Ti3Co
Bandgap: 0 eV

BaTiO3
Bandgap: 3.22 eV

Ti2Co
Bandgap: 0 eV

Ti0.625Mo0.375
Bandgap: 0 eV